The gap is 2.0 eV for calcium niobium oxynitride, 2.3 eV for CaSnN2, 10.9 eV for rubidium calcium fluoride (RbCaF3), 0 eV for CaHg, 2.92 eV for Na2CaV4O12, 4.0 eV for calcium metatantalate, 0 eV for Ca5MnPb3, 4.4 eV for CaTa4O11, 0 eV for CaBi2 and 2.04 eV for calcium copper oxychloride.